formula	effective paramagnetic moment (experimental) [μB]
DyCo2Ge2 (I4/mmm, from the magnetic susceptibility, on a single crystal)	10
TmAgSn (P-62m, up to 300 K, from the magnetic susceptibility, on a polycrystal)	7.5
AlPtU (P-62m, from the Curie–Weiss susceptibility, on a single crystal)	2.9